Table 2. Gap of some solids
Material	$E_g$ (eV)
gadolinium disilicide (GdSi2)	0
BiGdO3	2.25
CsZnGdTe3	2.12
Gd3Sc2Ga3O12	6.4
Gd4Sb3	0
GdRh2Si2	0
Gd2SeO2	3.6
Cu3GdS3	1.62
Gd2SO2	4.6
Gd2CCl2	0.39